Laboratory data

In the laboratory, SrS (Fm-3m, powder) shows a unit cell of a = 6.02 Å.
According to lab measurements, NdNi2B2C (I4/mmm) has a unit cell of a = 3.69 Å, c = 10.1 Å.
According to lab measurements, Ca12Al14O33 (I-43d, cubic mayenite) has a unit cell of a = 11.99 Å.
According to lab measurements, LaF3 (P-3c1, trigonal tysonite (LaF3 type), 293 K) has a unit cell of a = 7.19 Å, c = 7.35 Å.
According to lab measurements, BaV2Co3H2O10 (R-3m, 298 K) has a unit cell of a = 5.92 Å, c = 21.02 Å, 11.8 Å³ per atom.
In the laboratory, BaEu2NiO5 (Immm) shows a unit cell of a = 3.8 Å, b = 5.85 Å, c = 11.51 Å, 14.2 Å³ per atom.
According to lab measurements, BaMnO3 (P63/mmc) has a unit cell of a = 5.7 Å, c = 4.81 Å, 13.5 Å³ per atom.
According to lab measurements, SmNbO4 (C2/c, powder) has a unit cell of c = 5.12 Å.
According to lab measurements, Ce2SiSeO4 (Pbcm, 153 K) has a unit cell of a = 6.22 Å, b = 7.24 Å, c = 11.07 Å, 15.6 Å³ per atom.
According to lab measurements, C7H5ClO2 (P-1, 296 K) has a unit cell of 11.4 Å³ per atom.
According to lab measurements, H3C3NO (P21/c, 295 K) has a unit cell of 9.4 Å³ per atom.
According to lab measurements, GdVO3 (Pnma) has a unit cell of a = 5.6 Å.